| Compound | Eg (eV) |
|---|---|
| Rb2Sn4S9 | 2.56 |
| RbGaGeS4 | 3.26 |
| RbSnAsS5 | 2.07 |
| rubidium molybdenyl iodate (RbMoO3(IO3)) | 3.1 |
| Rb2Cd(SeO3)2 | 4.75 |
| RbPbCO3F | 4.1 |